K2Cd2Te3 is a semiconductor. Its band gap is around 1.93 eV. Take the band gap of KBe2BO3F2 to be 8.43 eV. The conduction band of KCl lies around 8.5 eV above its valence band. KB3P2S10 (Eg = 3.49 eV) is a wide-gap material. The valence and conduction bands of K2TeBr6 are separated by 2.17 eV. The accepted value for the band gap of K3Sb (α) is 1.1 eV.